For ScV0.1P0.9O4, the energy gap is about 4.24 eV. How wide is the energy gap in CuRhO2? It's about 1.9 eV. The valence and conduction bands of magnesia are separated by 7.8 eV. Take the energy gap of Dy4O4Se3 to be 1.32 eV. Consider LaBiSSeO, which has an energy gap of 0.5 eV. The energy gap is 6.8 eV in NH4H2PO4, against 2.34 eV in Eu2MnGe2S6O. Tellurium dioxide is a wide-gap material with an energy gap of 3.8 eV. Take the energy gap of Cu2WO4 to be around 1.97 eV. Another example is Bi12GeO20, with an energy gap of about 3.25 eV.